- Ni (Fm-3m): Saturation moment at 0 K of fcc Ni with half its atoms replaced by Fe, per pair of atoms (one Ni plus one Fe): value (measured) 3.28 muB per NiFe pair